Band gap
- LiLa3GeS7: 3.02 eV
- CuY3GeS7: 2.12 eV
- UCo2Ge2: 0 eV
- Mo3Ge: 0 eV
- Y6Ge2.5S14: 1.71 eV
- BaGe3: 0 eV